For Sr₂CaWO₆, the band gap is 3.6 eV. Tungsten disulfide (WS₂) (Eg = 1.35 eV) is a semiconductor. Tc₃W₂ has no band gap: it is a metal. CuBi(WO₄)₂ is known to have a band gap of 1.8 eV.